| Crystal | $E_g$ (eV) |
|---|---|
| YPd2Si2 | 0 |
| Y4S3(Si2O7) | 3.6 |
| LaY | 0 |
| YGeAu | 0 |
| yttrium diboride (YB2) | 0 |
| yttrium platinum antimonide | 0.16 |
| Y2FeC4 | 0 |
| CuY | 0 |
| diyttrium carbide | 0 |
| CuYO2 | 3.5 |